EuLu2O4 (Pnma, powder) | experimental | unit cell a = 9.965 Å
As4S4 (C2/c, beta (high-temperature polymorph), monoclinic C2/c) | experimental | unit cell a = 9.962 Å, b = 9.313 Å, c = 8.871 Å
Cs0.84Rb0.16GaS2 (C2/c, 293 K) | experimental | unit cell a = 7.426 Å, b = 12.151 Å, c = 5.907 Å
Si3Os2 (P-4c2) | experimental | unit cell a = 5.576 Å, c = 8.846 Å, 13.75 Å³ per atom
CeNi9Si4 (I4/mcm, polycrystal) | experimental | unit cell a = 7.842 Å, c = 11.446 Å
Co3W (P63/mmc) | experimental | unit cell a = 5.12 Å, c = 4.12 Å, 11.69 Å³ per atom
CoB4O7 (Cmcm) | experimental | unit cell c = 5.174 Å
Ru0.5Au0.5 (P63/mmc, nanostructure, 303 K) | experimental | unit cell a = 2.795 Å, c = 4.435 Å
HoVO4 (I41/amd) | experimental | unit cell a = 7.121 Å, c = 6.293 Å, 13.30 Å³ per atom
CsMnAs (P4/nmm, powder, 10 K) | experimental | unit cell c = 8.685 Å
Ag6Si2O7 (P21) | experimental | unit cell a = 5.304 Å, b = 9.753 Å, c = 15.928 Å
Mg0.5Co0.5Ta2O6 (P42/mnm, 300 K) | experimental | unit cell a = 4.727 Å, c = 9.195 Å
Cs(BH)3 (Fm-3m) | experimental | unit cell a = 9.564 Å
In2Mo15Se19 (R-3c) | experimental | unit cell a = 9.688 Å, c = 58.102 Å, 21.87 Å³ per atom
RhSn3 (I41/acd) | experimental | unit cell a = 6.324 Å, c = 34.12 Å
RbGa2Au3 (Pnma, 293 K) | experimental | unit cell a = 13.384 Å, b = 5.577 Å, c = 7.017 Å, 21.82 Å³ per atom